Laboratory data

- Ir (Fm-3m, 300 K): Zero-pressure bulk modulus B0 = -V dP/dV of fcc Ir at 300 K, from an equation-of-state fit to cell volume against pressure up to about 65 GPa in argon (fitted with V0 = 56.58 A^3 per 4-atom cell and B0' = 3.1); positive means the cell shrinks under pressure: value (measured) 383 GPa
- InTe (I4/mcm): Approximate pressure at which tetragonal (I4/mcm) InTe transforms to the face-centred cubic (Fm-3m) phase on compression: value (measured) 6 GPa
- Cu2OSeO3 (P213, powder, monoclinic to triclinic, 300 K): monoclinic P2_1 to triclinic P1 on compression: value (measured) 11 GPa
- AlHO2 (Pmn21, powder): Axial modulus K0 of the 2.83 A chain axis (c in P21nm, a in standard Pmn21) in the 74% deuterated crystal, from a second-order Birch-Murnaghan fit to the cube of its length over 0 to 9.2 GPa; the linear compressibility is 1/(3 K0): value (measured) 214.6 GPa